The valence and conduction bands of Ce3Sb4Au3 are separated by 0.07 eV. Consider KCeSiS4, which has a band gap of approximately 2.68 eV.